By experiment, one obtains for H14C5N2O2 (P21/c, 123 K) a unit cell of 8.20 Å³ per atom. Measurements on H4C2NO2 (C2/m) yield a unit cell of 9.35 Å³ per atom. By experiment, one obtains for CrPbO4 (P21/c) a unit cell of 14.67 Å³ per atom. Measurements on ZnCl2 (P21/c) yield a unit cell of 25.33 Å³ per atom.